Measured properties

[experimental] Zn(GaO2)2 (Fd-3m, polycrystal): Vickers hardness = 11 GPa
[experimental] Co2MoB4 (Immm, polycrystal, load 0.98 N): Vickers hardness = 15 GPa
[experimental] MnB2 (P6/mmm): Vickers hardness = 17 GPa
[experimental] MgB2 (P6/mmm): Vickers hardness = 17 GPa
[experimental] KH2PO4 (I-42d): Vickers hardness = 1.4 GPa
[experimental] Pt0.055Rh0.945 (Fm-3m): Vickers hardness = 1.2 GPa
[experimental] Mg (P63/mmc, polycrystal): Vickers hardness = 0.25 GPa
[experimental] Y3Fe5O12 (Ia-3d): Vickers hardness = 12 GPa
[experimental] YB2C2 (P4/mbm, polycrystal): Vickers hardness = 4.2 GPa
[experimental] Ni3Mo (Pmmn, polycrystal, 93.8% dense, load 0.98 N): Vickers hardness = 4.6 GPa
[experimental] Pt0.612Rh0.388 (Fm-3m): Vickers hardness = 0.95 GPa
[experimental] EuLaCuS3 (Pnma, polycrystal, load 0.196 N): Vickers hardness = 2 GPa
[experimental] TiC (Fm-3m): Vickers hardness = 29 GPa
[experimental] CuFeS2 (I-42d, load 0.98 N): Vickers hardness = 1.8 GPa
[experimental] Pt3Rh (Fm-3m): Vickers hardness = 0.84 GPa
[experimental] YRh3B (Pm-3m): Vickers hardness = 7.5 GPa